Table 6. Bandgap of some solids
Material	Eg (eV)
KBiO₃	2.04
BiGaTeO₆	3.49
SrBi₂Ta₂O₉	4.0
Rh₃Bi₁₄	0